Take the energy gap of lanthanum stannate (La₂Sn₂O₇) to be approximately 4.5 eV. LaS0.108Se0.892F is a semiconductor. Its energy gap is around 2.23 eV. LaIr₅ is a metal ($E_g$ = 0 eV). LaCu₂Si₂ is a metal, with no energy gap. Lanthanum fluorosulfide (LaSF) is a semiconductor. Its energy gap is about 2.8 eV. La₂Au₃Sn₆ is a metallic conductor, and has no energy gap.